KInSn2S6
Band-gap energy: 2.17 eV

InRh2U2
Band-gap energy: 0 eV

Ga0.51In0.49P
Band-gap energy: 1.9 eV

InPd
Band-gap energy: 0 eV

CuIn5S8
Band-gap energy: 1.3 eV

AgGa0.5In0.5Se2
Band-gap energy: 1.4 eV